Values from experiment

When Bi1.84Cr0.16Se3 (R-3m, doped, tetradymite-type rhombohedral, for Cr, 5 K) is measured, the ordered moment is 2.1 μB.